For Ag₅Cd₈, the band gap is zero. BaCdGeS₄ has a 2.58 eV band gap. CsCdSmSe₃ exhibits a band gap of 2.47 eV. E_g(CdYb₂S₄) = 2.5 eV. The valence and conduction bands of CdBr₂ are separated by 4.5 eV. Another example is KAgCdS₂, with a band gap of approximately 1.92 eV. The band gap of CdP₄ (1.0 eV) is narrower than that of CdTm₂S₄ (2.4 eV). Mn0.5Cd0.5S is characterized by a band gap of 2.24 eV. The conduction band of Eu(CdP)₂ lies 1.23 eV above its valence band.